- MnBiO3 (C2/c, 300 K): highest zone-centre phonon (experimental) 637 cm⁻¹